Consider SbSeBr, which has a band gap of 1.84 eV.

SrIBr exhibits a band gap of approximately 5.7 eV.